Some typical values of the bandgap are 2.5 eV for germanium diselenide, 4.9 eV for BeGeN2, 0 eV for CuGe2Hf, 3.6 eV for Li4CdGe2S7, 0 eV for CePt4Ge12, 0 eV for YGe, 1.0 eV for barium digermanide (BaGe2), 0 eV for CeIrGe3, 0.77 eV for Co2Ge3Te3 and 3.03 eV for Ti0.77Ge0.23O2.